Task: give the experimental result for Sr0.93La0.07TiO3 (Pm-3m).
Answer: unit cell a = 3.91 Å

Task: give the experimental result for Ba2Zn3As2O2 (I4/mmm).
Answer: unit cell c = 19.71 Å

Task: give the experimental result for C4H7O2N3 (P21/c, 100 K).
Answer: unit cell 8.8 Å³ per atom

Task: give the experimental result for Er2CdS4 (Fd-3m).
Answer: unit cell a = 11.1 Å

Task: give the experimental result for CaNb2O6 (Pbcn).
Answer: unit cell a = 14.93 Å, b = 5.75 Å, c = 5.2 Å, 12.4 Å³ per atom

Q: What unit cell has been measured for YB2Ru3 (P6/mmm, powder)?
A: a = 5.47 Å, c = 3.03 Å.

Task: give the experimental result for NdPPd (P63/mmc, 293 K).
Answer: unit cell a = 4.21 Å, c = 7.65 Å, 19.5 Å³ per atom

Task: give the experimental result for Ba2CdReO6 (Fm-3m, powder, 300 K).
Answer: unit cell a = 8.33 Å

Task: give the experimental result for ErCo2B2C (I4/mmm, 295 K).
Answer: unit cell a = 3.48 Å

Task: give the experimental result for C5H3N11 (P21/c, 150 K).
Answer: unit cell 11.7 Å³ per atom

Task: give the experimental result for Ni1.6Co0.4P (P-62m).
Answer: unit cell a = 5.89 Å, c = 3.4 Å

Q: What unit cell has been measured for NbPO5 (Pnma)?
A: a = 11.3 Å, b = 5.32 Å, c = 6.64 Å, 14.3 Å³ per atom.

Task: give the experimental result for Na (Im-3m, 78 K).
Answer: unit cell a = 4.24 Å, 38.0 Å³ per atom

Task: give the experimental result for Sr2Mn3Sb2O2 (I4/mmm).
Answer: unit cell a = 4.26 Å

Task: give the experimental result for CsMnCuSe2 (I4/mmm).
Answer: unit cell c = 14.69 Å

Task: give the experimental result for Eu2H4Pd (Pnma).
Answer: unit cell a = 7.49 Å, b = 5.43 Å, c = 9.58 Å, 13.9 Å³ per atom

Task: give the experimental result for BaSnP2O8 (C2/m, 293 K).
Answer: unit cell 14.1 Å³ per atom

Task: give the experimental result for Sr2CuWO6 (I4/m).
Answer: unit cell a = 5.43 Å, c = 8.42 Å, 12.4 Å³ per atom

Task: give the experimental result for NiC4N14H6 (P-1, 293 K).
Answer: unit cell 10.2 Å³ per atom

Task: give the experimental result for Ba2YNbO6 (Fm-3m, powder).
Answer: unit cell a = 8.44 Å

Task: give the experimental result for Co1.75FeTi0.25Al (Fm-3m).
Answer: unit cell a = 5.76 Å

Q: What unit cell has been measured for CuHgSI (Pna21)?
A: a = 7.17 Å, b = 8.34 Å, c = 6.99 Å, 26.1 Å³ per atom.

Task: give the experimental result for LaAg0.5In0.5 (Pm-3m).
Answer: unit cell a = 3.87 Å

Q: What unit cell has been measured for C11H12S3 (P21/c, 293 K)?
A: 11.1 Å³ per atom.

Q: What unit cell has been measured for CuIn5S8 (Fd-3m)?
A: a = 10.68 Å.

Task: give the experimental result for BaMo2P3O12 (R-3c).
Answer: unit cell a = 8.4 Å, c = 23.89 Å, 13.5 Å³ per atom

Task: give the experimental result for Fe0.25Mg0.75Sb2O4 (P42/mbc, 300 K).
Answer: unit cell a = 8.5 Å, c = 5.92 Å

Q: What unit cell has been measured for NdB3O6 (C2/c)?
A: 10.4 Å³ per atom.

Q: What unit cell has been measured for BaLiB9O15 (R-3c, 293 K)?
A: a = 10.96 Å, c = 17.03 Å, 11.4 Å³ per atom.

Q: What unit cell has been measured for GaPt2 (Pmma)?
A: a = 16.42 Å, b = 3.92 Å, c = 5.47 Å, 14.7 Å³ per atom.

Q: What unit cell has been measured for Li2C3O7NH9S (P-1, 296 K)?
A: 9.2 Å³ per atom.

Task: give the experimental result for C23H6F10O2S2 (P-1, 293 K).
Answer: unit cell 12.1 Å³ per atom